{"formula": "C5H6N2NiO6 (P-1, 200 K)", "source": "measured", "unit cell": "9.54 Å³ per atom"}
{"formula": "Y0.9Bi0.1FeO3 (Pnma, orthorhombic perovskite, Pnma setting, 300 K)", "source": "measured", "unit cell": "a = 5.271 Å, b = 5.566 Å, c = 7.585 Å"}
{"formula": "YAlGe (Cmcm)", "source": "measured", "unit cell": "a = 4.05 Å, b = 10.44 Å, c = 5.765 Å, 20.31 Å³ per atom"}
{"formula": "Cu2CdGeSe4 (I-42m, tetragonal stannite)", "source": "measured", "unit cell": "a = 5.748 Å, c = 11.053 Å"}
{"formula": "Ti1.038Al1.956Si0.006 (I41/amd)", "source": "measured", "unit cell": "a = 3.968 Å, c = 24.312 Å"}
{"formula": "CuCrSnSe4 (Fd-3m)", "source": "measured", "unit cell": "a = 10.672 Å"}
{"formula": "Fe5Ge3 (P63/mmc, polycrystal)", "source": "measured", "unit cell": "a = 4.02 Å, c = 5.024 Å"}
{"formula": "LaInO3 (Pnma, polycrystal, 95% dense)", "source": "measured", "unit cell": "a = 5.92 Å, b = 8.2 Å, c = 5.71 Å"}
{"formula": "KMoOPO4Cl (C2/m, monoclinic low-temperature, 90 K)", "source": "measured", "unit cell": "a = 9.016 Å, b = 9.021 Å, c = 7.247 Å"}
{"formula": "ErMgGaO4 (R-3m, YbFe2O4-type, trigonal, hexagonal setting, 296 K)", "source": "measured", "unit cell": "a = 3.432 Å, c = 25.104 Å"}
{"formula": "SrAu1.8Ge2.2 (I4/mmm)", "source": "measured", "unit cell": "a = 4.521 Å, c = 10.336 Å"}
{"formula": "ThPd2B2C (I4/mmm, polycrystal)", "source": "measured", "unit cell": "a = 3.84 Å, c = 10.67 Å"}
{"formula": "Na0.2K0.8AsSe2 (Cc, 293 K)", "source": "measured", "unit cell": "a = 7.74 Å, b = 10.31 Å, c = 12.49 Å"}
{"formula": "MgCrGaO4 (Fd-3m)", "source": "measured", "unit cell": "a = 8.268 Å"}
{"formula": "C4H12O3N6 (P-1, 184 K)", "source": "measured", "unit cell": "9.00 Å³ per atom"}
{"formula": "Th6Cd7 (Pbam)", "source": "measured", "unit cell": "a = 9.929 Å, b = 11.703 Å, c = 6.041 Å, 27.00 Å³ per atom"}
{"formula": "NaCO2N4H3 (P21/c, 298 K)", "source": "measured", "unit cell": "10.17 Å³ per atom"}
{"formula": "Bi2Te2Se (R-3m, powder, tetradymite-type, ordered Te/Se layers, hexagonal setting, 300 K)", "source": "measured", "unit cell": "a = 4.307 Å, c = 30.051 Å"}
{"formula": "NaNdP2H2CO7 (P21/c, 100 K)", "source": "measured", "unit cell": "12.12 Å³ per atom"}
{"formula": "Sr0.91Y0.06TiO3 (Pm-3m)", "source": "measured", "unit cell": "a = 3.902 Å"}
{"formula": "C3H3ON (Pca21, 2 K)", "source": "measured", "unit cell": "a = 18.717 Å, b = 6.521 Å, c = 5.001 Å, 9.54 Å³ per atom"}
{"formula": "DySb2O4Cl (P4212)", "source": "measured", "unit cell": "c = 8.803 Å"}
{"formula": "CsMnC3S3N3 (P21/c, 13 K)", "source": "measured", "unit cell": "21.58 Å³ per atom"}
{"formula": "CsGdZnSe3 (Cmcm, 153 K)", "source": "measured", "unit cell": "a = 4.168 Å, b = 15.765 Å, c = 11.009 Å, 30.14 Å³ per atom"}